The band gap is 1.13 eV for HfSe₂ and 2.0 eV for Al0.28In1.72Se3.